Bandgap
- Al0.28In1.72Se3: 2.0 eV
- Cu0.68Ag0.3InTe2: 0.9 eV
- CuGa0.75In0.25Se2: 1.46 eV
- LiGa0.55In0.45Te2: 1.84 eV
- InNi₃: 0 eV
- CuGa0.95In0.05Se2: 1.65 eV